Gd2Cl3 possesses a gap of about 0.85 eV.

Eg(Re6Se8Cl2) = 1.58 eV.

Another example is CsNiCl3, with a gap of approximately 3.51 eV.

CsSnBr2Cl is a semiconductor with a gap of about 2.1 eV.

The gap in KClO4 amounts to about 6.0 eV.

With a gap of 2.3 eV, KBa2SnS4Cl is a semiconductor.